Table 9. Energy gap of some solids
Material	E_g (eV)
Ga0.6In1.4Se3	2.09
LiGa0.55In0.45Te2	1.84